Measured properties

## SiO2 (P42/mnm): Ge-rich limit of the miscibility gap in rutile-type (Si,Ge)O2 at 9 GPa and 1200 °C: the greatest share of SiO2 that dissolves in rutile-type GeO2 (argutite) at that temperature; it is smaller at both lower and higher pressure
Lab-measured results
value: 25.2 mol% SiO2